The energy gap in NaInS0.5Se1.5 amounts to about 2.48 eV.

Pb0.975Na0.025Se0.5S0.25Te0.25's energy gap is 0.28 eV.